For Cu2BaSnSeS3, E_g = 1.8 eV. Take the energy gap of BaNb2O6 to be approximately 3.77 eV. BaFe4As12 is a metal, with no energy gap. The energy gap of YBa2Cu3O6 is about 1.7 eV. Ba2MgMoO6 has a 2.7 eV energy gap. It takes 5.8 eV to lift an electron across the energy gap of BaAl2O4. The energy gap in Ba2ThS6 amounts to approximately 2.46 eV. BaNbO2N is known to have an energy gap of 1.7 eV. The conduction band of Ba3Zn6(TeO6)(Si2O7)2 lies approximately 4.4 eV above its valence band. BaZr0.5Sn0.5O3 possesses an energy gap of approximately 4.2 eV.